It takes 4.6 eV to lift an electron across the forbidden gap of LiCoPO4. With a forbidden gap of approximately 3.9 eV, SrGeOS2 is a wide-gap material. The forbidden gap of YFeO3 is 2.6 eV. Cu6Ge6O18's forbidden gap is about 3.47 eV.